Na₂Ga₂GeS₆ is a wide-gap material with a band gap of around 3.29 eV.

HfS0.51Se1.49 exhibits a band gap of 1.35 eV.